composition	electron mass (lab-measured) [m_e]
AlSb (F-43m, transverse)	0.26